It takes approximately 3.52 eV to lift an electron across the bandgap of Cu₆Si₆O₁₈. CeNi₉Si₄ is metallic, so its bandgap is 0 eV.